RuSb has no band gap: it is a metal. The conduction band of KSbP2S6 lies around 2.9 eV above its valence band. The conduction band of Pb7Sb8S19 lies around 1.4 eV above its valence band. SbAs is a metal (Eg = 0 eV). The conduction band of Cu2.95SbSe4 lies 0.29 eV above its valence band. LaRu4Sb12 has a band gap of 0 eV. It is a metal.